| Material | Eg (eV) |
|---|---|
| silver aluminum ditelluride (AgAlTe2) | 2.27 |
| Ga2Se0.3Te2.7 | 1.15 |